Values from experiment

Q: What elastic constant C33 has been measured for MgCO3 (R-3c)?
A: 153.7 GPa.

Q: What elastic constant C33 has been measured for HgCl (I4/mmm)?
A: 80.4 GPa.

Q: What elastic constant C33 has been measured for BN (P63/mmc, hexagonal layered)?
A: 24.5 GPa.

Task: give the experimental result for MgF2 (P42/mnm, 298 K).
Answer: elastic constant C33 205.3 GPa